Some typical values of the band gap are 1.8 eV for Hg2Ta2O7, 0 eV for tantalum disilicide, 0 eV for Ta2AlC and 4.28 eV for magnesium tantalate.